Experimental results

TbNi2B2C (I4/mmm) by measurement -> unit cell a = 3.56 Å, c = 10.463 Å